Values from experiment

formula & method & linear thermal expansion coefficient [10⁻⁶/K] \\
\hline
Sm (R-3m, polycrystal, 295 K) & experiment & 12.7 \\